{"formula": "C5H5GaCl3N (P21/c, 123 K)", "source": "experimental", "unit cell": "a = 6.343 Å, b = 15.94 Å"}
{"formula": "LiInCr4O8 (F-43m, powder, cubic breathing-pyrochlore spinel)", "source": "experimental", "unit cell": "a = 8.404 Å"}
{"formula": "YbRu2Ge2 (I4/mmm)", "source": "experimental", "unit cell": "a = 4.212 Å, c = 9.755 Å"}
{"formula": "CsGdS2 (R-3m)", "source": "experimental", "unit cell": "a = 4.116 Å, c = 24.043 Å"}
{"formula": "Ca3La3B5O15 (P63mc, 293 K)", "source": "experimental", "unit cell": "a = 10.53 Å, c = 6.398 Å, 11.81 Å³ per atom"}
{"formula": "Cs3CoI4NO3 (Pnma)", "source": "experimental", "unit cell": "a = 10.078 Å, b = 11.621 Å, c = 14.262 Å, 34.80 Å³ per atom"}
{"formula": "La2NiO4 (I4/mmm)", "source": "experimental", "unit cell": "a = 3.876 Å, c = 12.683 Å, 13.61 Å³ per atom"}
{"formula": "TlS (I4/mcm)", "source": "experimental", "unit cell": "a = 7.79 Å, c = 6.79 Å"}
{"formula": "HfN (Fm-3m, powder)", "source": "experimental", "unit cell": "a = 4.527 Å"}
{"formula": "BiFeO3 (R3c, powder, rhombohedrally distorted perovskite, hexagonal setting, 300 K)", "source": "experimental", "unit cell": "c = 13.853 Å"}
{"formula": "Ba5Nb4O15 (P-3m1, powder)", "source": "experimental", "unit cell": "a = 5.79 Å, c = 11.794 Å"}
{"formula": "DySb (Fm-3m)", "source": "experimental", "unit cell": "a = 6.153 Å, 29.12 Å³ per atom"}